Experimental results

compound, source, bulk modulus [GPa]
"LaCo5 (P6/mmm, powder, hexagonal CaCu5-type, 300 K)", experimental, 104